For Tl2SnHgSe4, the band gap is 1.26 eV. Ti0.9375V0.0625O2 has a 2.91 eV band gap.